BaBiBS4 and Bi2Mo0.94W0.06O6 have band gaps of 2.34 and 2.56 eV, respectively.

What is the band gap of Bi3Rh? It has none, as it is a metal.

The band gap in bismuth tantalate amounts to about 2.7 eV.